Another example is Ga2Se1.2Te1.8, with a band gap of 1.3 eV.

Tl₄PbTe₃ has a 0.19 eV band gap.

Ag₃AuTe₂ is a semiconductor. Its band gap is around 0.58 eV.

Another example is Ba₂TeO, with a band gap of 2.93 eV.